Table 8. Bandgap of some solids
Material	Eg (eV)
UIrGa	0
dicesium uranium hexachloride	3.17
UPd2Ga	0
UPt2	0
uranium trioxide	2.3
UIn3	0
UFe4P12	0.05
UIr2	0
UPt3	0
UGa3	0